By experiment, one obtains for CeReB4 (Pbam) a unit cell of a = 6.013 Å, b = 11.619 Å, c = 3.626 Å, 10.56 Å³ per atom.

By experiment, one obtains for RhTeCl (C2/m) a unit cell of b = 3.64 Å.

By experiment, one obtains for La2NiGa12 (P4/nbm, 298 K) a unit cell of c = 15.547 Å.

Measurements on Mg(HO)2 (P-3m1) yield a unit cell of a = 3.14 Å, c = 4.76 Å.

Measurements on C7H6ClNO4S (P-1, 298 K) yield a unit cell of a = 6.975 Å, b = 8.231 Å, c = 8.789 Å.

Measurements on SnP2H14C4O6 (P21/c, 150 K) yield a unit cell of 10.23 Å³ per atom.

By experiment, one obtains for BaZrF6 (P21/c) a unit cell of 14.20 Å³ per atom.

By experiment, one obtains for Ti0.9808Bi0.0192O2 (I41/amd) a unit cell of a = 3.791 Å, c = 9.501 Å.

Measurements on C14H18O12S2Zn (P-1, 295 K) yield a unit cell of 9.61 Å³ per atom.

Measurements on CaFe0.68Rh1.32Si2 (I4/mmm, 293 K) yield a unit cell of a = 4.059 Å, c = 9.939 Å.

Measurements on Ti1.056Al1.899Ni0.045 (I41/amd) yield a unit cell of a = 3.964 Å, c = 24.303 Å.

By experiment, one obtains for MnPH7C3NO5 (P21/c, 293 K) a unit cell of 9.28 Å³ per atom.

By experiment, one obtains for Ce5NiGe2 (P4/nnc) a unit cell of a = 11.76 Å, c = 6.429 Å, 27.78 Å³ per atom.

Measurements on CsGeBr3 (R3m, powder) yield a unit cell of a = 7.899 Å, c = 9.998 Å.

By experiment, one obtains for Tb2Co3Si5 (C2/c) a unit cell of 14.81 Å³ per atom.

Measurements on FeSb2 (Pnnm, powder) yield a unit cell of a = 5.833 Å, b = 6.538 Å, c = 3.197 Å.